AgBiI4 is characterized by a gap of 1.72 eV.

AsI3(S8)3's gap is around 2.31 eV.